Table 8. Band gap of some solids
Material	E_g (eV)
Pb5(VO4)3Cl	2.99
lutetium vanadate (LuVO4)	3.8
LiMgVO4	3.43
Ti0.875V0.125O2	2.59
GaV4Se8	0.17
K2V3O8	0.5
vanadium monocarbide (VC)	0
V3Sn	0
trivanadium silicide (V3Si)	0
GeV4S8 (F-43m)	0.3